Some typical values of the band gap are 1.7 eV for Cu2ZnSn0.5Si0.5S4, 0 eV for YbCuGe, 1.07 eV for Cu2GeS0.6Se2.4, 2.7 eV for copper tetracyanonickelate (CuNi(CN)4), 1.62 eV for Cu3TbS3, 1.65 eV for CuBaSiTe3, 3.5 eV for CuYO2, 1.7 eV for RbHfCuS3, 2.4 eV for Cu(OH)Cl and 1.24 eV for Cu3AsS4.